The band gap in In0.82Ga0.18As amounts to 0.54 eV.

HgGaInS4 has a band gap of 2.41 eV.

Hg3In2Te6 has a 0.72 eV band gap.

What is the band gap of Ga0.51In0.49P? It is 1.9 eV.